composition, source, ordered moment [μB]
"CeZn (Pm-3m, at 8 K, by neutron diffraction, on a single crystal, for Ce)", experimental, 1.91
"LaOFeAs (Cmme, powder, for Fe, 8 K)", experimental, 0.36
"PtMnSb (F-43m, for Mn)", experimental, 4.02
"LiCr(MoO4)2 (P-1, for Cr)", experimental, 2.3
"BiCrO3 (C2/c, powder, monoclinic distorted perovskite, for Cr)", experimental, 2.55
"Tb2Ni2In (Cmmm, powder, orthorhombic Mn2AlB2-type, for Tb, 1.55 K)", experimental, 8.65
"CeAl (Cmcm, polycrystal, for Ce)", experimental, 1.72
"EuMnBi2 (I4/mmm, tetragonal layered, for Eu, 1.4 K)", experimental, 6.4